By experiment, one obtains for Ti3Si0.25Ge0.75C2 (P63/mmc, in the basal plane, 298 to 1073 K) a linear thermal expansion coefficient of 8.8 10⁻⁶/K.
Measurements on CeO2 (Fm-3m, 293 to 1473 K) yield a linear thermal expansion coefficient of 11.58 10⁻⁶/K.